Laboratory data

In the laboratory, H5AuC5NClO (P-1, 150 K) shows a unit cell of 12.81 Å³ per atom. In the laboratory, Cs3Zr7BCl20 (R-3c) shows a unit cell of a = 12.765 Å, c = 34.652 Å, 26.29 Å³ per atom. In the laboratory, H2SeO4 (P212121) shows a unit cell of a = 4.623 Å, b = 8.181 Å, c = 8.542 Å, 11.54 Å³ per atom. In the laboratory, ZnH7C4N3O7 (P21/c, 293 K) shows a unit cell of 9.66 Å³ per atom. According to lab measurements, Cs2CuBr4 (Pnma) has a unit cell of a = 10.195 Å, b = 7.965 Å, c = 12.936 Å, 37.52 Å³ per atom. In the laboratory, LaO (Fm-3m, powder) shows a unit cell of a = 5.144 Å. In the laboratory, Cr2CdSe4 (Fd-3m) shows a unit cell of a = 10.731 Å, 22.07 Å³ per atom. According to lab measurements, H24PtN8Cl2 (P21/c, 123 K) has a unit cell of 9.59 Å³ per atom. In the laboratory, CsAu3S2 (P-3m1) shows a unit cell of c = 5.08 Å. In the laboratory, Mn3Al2(SiO4)3 (Ia-3d, powder, 291.9 K) shows a unit cell of a = 11.62 Å. According to lab measurements, NaV2AgO4F4 (P2/c, 100 K) has a unit cell of 12.42 Å³ per atom. In the laboratory, K2CeN6O18 (P21/c, 293 K) shows a unit cell of 12.98 Å³ per atom. In the laboratory, CuO (I4/mmm, film, 1.75 nm) shows a unit cell of c = 5.3 Å. According to lab measurements, FeP4 (C2221) has a unit cell of a = 5.005 Å, b = 10.213 Å, c = 5.53 Å, 14.13 Å³ per atom. In the laboratory, CuO (Cc) shows a unit cell of 10.19 Å³ per atom. According to lab measurements, MoTe2 (P21/m, powder, 1T' monoclinic, 300 K) has a unit cell of c = 13.818 Å. In the laboratory, KMnSb (P4/nmm) shows a unit cell of a = 4.629 Å, c = 8.121 Å, 29.00 Å³ per atom. In the laboratory, DyCuS2 (Pnma) shows a unit cell of a = 13.425 Å, b = 3.98 Å, c = 6.274 Å, 20.95 Å³ per atom. In the laboratory, Nb2NiO6 (Pbcn) shows a unit cell of a = 14.022 Å, b = 5.675 Å, c = 5.015 Å, 11.09 Å³ per atom. According to lab measurements, K6NbAs3O (P213, 293 K) has a unit cell of a = 11.041 Å, 30.59 Å³ per atom. According to lab measurements, Na3DyCl6 (P21/c, 293 K) has a unit cell of 25.48 Å³ per atom. According to lab measurements, HoV6Sn6 (P6/mmm, 295 K) has a unit cell of a = 5.516 Å, c = 9.177 Å. In the laboratory, KCaAl2F9 (C2221, powder, orthorhombic tungsten bronze-type, 298 K) shows a unit cell of a = 12.329 Å, b = 7.152 Å, c = 22.618 Å. According to lab measurements, Cd0.67Mg0.33Te (F-43m) has a unit cell of a = 6.467 Å. According to lab measurements, Tb4FeGa12 (Im-3m) has a unit cell of a = 8.561 Å. In the laboratory, MoTe0.16Se1.82 (P63/mmc, 100 K) shows a unit cell of a = 3.303 Å, c = 13.04 Å. According to lab measurements, VO2 (P42/mnm, film, 220 nm) has a unit cell of c = 2.855 Å. According to lab measurements, Sr3As1.08B0.92O2.76 (P63/mmc) has a unit cell of a = 5.253 Å, c = 12.988 Å. In the laboratory, CuIn0.9Ga0.1S0.2Se1.8 (I-42d) shows a unit cell of a = 5.75 Å, c = 11.52 Å. In the laboratory, LiTmF4 (I41/a, nanostructure) shows a unit cell of a = 5.131 Å, c = 10.602 Å. In the laboratory, GeTe0.95Se0.05 (R3m) shows a unit cell of a = 4.144 Å, c = 10.609 Å. In the laboratory, Mn2Mo3O8 (P63mc, 300 K) shows a unit cell of a = 5.798 Å, c = 10.271 Å.